iron(II) sulfide (FeS)
Band gap: 0.1 eV

bismuth iron chromium oxide
Band gap: 1.5 eV

Sc6FeTe2
Band gap: 0 eV

calcium ferrite (CaFe2O4)
Band gap: 1.9 eV

CeFe4P12
Band gap: 0.13 eV

GaFeO3
Band gap: 2.7 eV